The conduction band of BiSbYO4Cl lies approximately 2.35 eV above its valence band.

CsTl0.84Cl3 exhibits a gap of about 2.5 eV.

Bi2YO4Cl is a semiconductor whose gap is around 2.5 eV.

Thallium(I) chloride exhibits a gap of approximately 3.2 eV.

CuBiSeCl2 is a semiconductor whose gap is around 1.33 eV.

The gap of Sb4Cl2O5 is around 3.4 eV.

Sr3Fe2Cl2O5 and Cs2BiAgCl6 have gaps of 2.2 and 2.77 eV, respectively.

The gap in Sr2Cu(ClO)2 amounts to around 2.0 eV.

What is the gap of CeInCu2? It has none, as it is a metal.